Experimental results

By experiment, one obtains for WSe2 (P63/mmc, monolayer, localized electric force microscopy, 300 K) a band gap of 2.27 eV.

By experiment, one obtains for KPAuSe3 (C2/m, powder, diffuse reflectance absorption edge, 295 K) a band gap of 1.93 eV.

By experiment, one obtains for HgI2 (P42/nmc) a band gap of 2.13 eV.

By experiment, one obtains for DyVO4 (I41/amd, nanostructure, diffuse reflectance) a band gap of 3.78 eV.

By experiment, one obtains for P (Cmce, orthorhombic black phosphorus (A17)) a band gap of 0.35 eV.

Measurements on Te2W (Pmn21, 6-layer polytype, film, 2 layers, ARPES, 10 K) yield a band gap of 0.03 eV.

Measurements on BiOBr (P4/nmm, film, tetragonal layered BiOX, UV-vis transmission) yield a band gap of 2.72 eV.

Measurements on Pr2O3 (P-3m1, optical spectra (Kimura et al. 2000)) yield a band gap of 3.5 eV.

Measurements on SrIn2O4 (Pnma, powder, orthorhombic, UV-vis diffuse reflectance) yield a band gap of 3.8 eV.

Measurements on Tb2O3 (Ia-3, optical edge (Prokofiev et al. 1996)) yield a band gap of 3.8 eV.

By experiment, one obtains for Cu5V2O10 (P21/c, film, spectroscopic ellipsometry) a band gap of 2.03 eV.

Measurements on Cd0.5Zn0.5S0.5Se0.5 (P63mc, film, wurtzite, optical transmission, 300 K) yield a band gap of 2.45 eV.

By experiment, one obtains for Cu2GeS0.6Se2.4 (Imm2, quantum-efficiency edge, 295 K) a band gap of 1.07 eV.

By experiment, one obtains for GaP (F-43m, surface-barrier photoresponse) a band gap of 2.2 eV.

By experiment, one obtains for W0.975Mo0.025S2 (P63/mmc, monolayer, STS, 87 K) a band gap of 2.72 eV.

Measurements on PdSe2 (Pbca, few layer, 12 layers, puckered pentagonal layered, optical absorption, 300 K) yield a band gap of 0.67 eV.

By experiment, one obtains for Cs2SnPbI6 (Pnma, optical absorption onset) a band gap of 1.35 eV.

Measurements on ZrS2 (P-3m1, 1T octahedral layered) yield a band gap of 1.68 eV.

Measurements on Cu11V6O26 (P-1, film, spectroscopic ellipsometry) yield a band gap of 1.83 eV.

By experiment, one obtains for NiO (R-3m, film, optical absorption) a band gap of 3.94 eV.

Measurements on Ce(FeP3)4 (Im-3, optical spectroscopy) yield a band gap of 0.15 eV.

By experiment, one obtains for BaS (Fm-3m) a band gap of 3.88 eV.

By experiment, one obtains for CaZn2N2 (P-3m1, powder, trigonal P-3m1, diffuse reflectance, 300 K) a band gap of 1.8 eV.

Measurements on BP (F-43m, 300 K) yield a band gap of 2.0 eV.